Zn3Ta2O8 is a wide-gap material. Its band gap is 4.5 eV. Cu3NaSn2O6's band gap is about 2.2 eV. The conduction band of K0.5Bi0.5TiO3 lies approximately 3.01 eV above its valence band. It takes 3.73 eV to lift an electron across the band gap of SrGe2O3S2. The band gap of Y2SiO5 is 6.69 eV. Another example is ZrW2O8, with a band gap of 4.0 eV.